Sn (I41/amd, film, 1 K): Relative shift with hydrostatic pressure, d ln(ω)/dP, of the singularity at 4.8 meV in the phonon spectrum of β-Sn, between 0 and about 10 kbar at 1 K (positive means stiffening on compression; uncertainty about 45%) by measurement -> value 4.6 1e-6 1/bar